BaBiSe3 is a semiconductor whose bandgap is approximately 0.9 eV. How wide is the bandgap in WSe2? It's approximately 1.2 eV. Cu2GeS0.6Se2.4 is a semiconductor with a bandgap of 1.07 eV. Going from BaFe2Se3 to Ba2AsSbSe5, the bandgap rises from 0.25 eV to 1.43 eV. How wide is the bandgap in CuGaS1.5Se0.5? It's approximately 2.29 eV. NbSe3 is a metallic conductor, and has no bandgap. How wide is the bandgap in SnS1.74Se0.26? It's about 1.92 eV. Gd2SnSe5 possesses a bandgap of around 1.7 eV. What is the bandgap of MgGa2Se4 (I-4)? It is around 2.96 eV.